The accepted value for the band gap of Tl2SiSe3 is around 2.1 eV. LaTl3 is a metal, with no band gap. Take the band gap of CuTlTe2 to be approximately 0.9 eV. For elemental thallium (Tl), the band gap is zero. How wide is the band gap in ScTlS2? It's 1.51 eV. How wide is the band gap in Tl2TeBr6? It's about 2.06 eV. With a band gap of about 2.5 eV, Cs2Tl2Cl6 is a semiconductor. Tl0.9In0.9Sn0.1Se2 ($E_g$ = 1.66 eV) is a semiconductor. TlHgCl3 has a wider band gap (2.74 eV) than TlTaS3 (0.78 eV).